By experiment, one obtains for C7H13ClN2O5 (P21/c, 293 K) a unit cell of b = 19.552 Å.

By experiment, one obtains for K2ScSi4O10F (I4/m) a unit cell of a = 11.207 Å, c = 8.166 Å, 14.24 Å³ per atom.

By experiment, one obtains for NaHSO4 (P21/c) a unit cell of a = 5.147 Å.

By experiment, one obtains for Co2Sn3Te3 (R-3, powder, 295 K) a unit cell of a = 12.909 Å, c = 15.786 Å.

By experiment, one obtains for CaCo2P2 (I4/mmm, powder, 270 K) a unit cell of c = 9.596 Å.

Measurements on AsH9C2SN4O4 (P-1, 295 K) yield a unit cell of 10.75 Å³ per atom.

By experiment, one obtains for Li4UO5 (I4/m, powder, 298 K) a unit cell of a = 6.736 Å, c = 4.457 Å.

Measurements on CrNi2 (Immm, polycrystal) yield a unit cell of b = 3.595 Å.

Measurements on Rb1.44Mn3.03Ti4.97O16 (I4/m, 301 K) yield a unit cell of a = 10.128 Å, c = 2.914 Å.

By experiment, one obtains for RbDyS2 (R-3m) a unit cell of a = 4.06 Å, c = 22.885 Å.

By experiment, one obtains for CeSF (P4/nmm) a unit cell of a = 4.001 Å, c = 6.962 Å, 18.58 Å³ per atom.

Measurements on MoTe2 (P21/m, powder) yield a unit cell of c = 13.883 Å.

By experiment, one obtains for H2C2O (P21, 154 K) a unit cell of 10.46 Å³ per atom.

Measurements on KAlGe (P4/nmm, anti-PbFCl type, tetragonal, 296 K) yield a unit cell of a = 4.298 Å, c = 8.271 Å.

By experiment, one obtains for Sr0.9La0.1FeO3 (Pm-3m) a unit cell of a = 3.859 Å.

By experiment, one obtains for SbS24I3 (R3m) a unit cell of a = 24.817 Å, c = 4.428 Å, 28.12 Å³ per atom.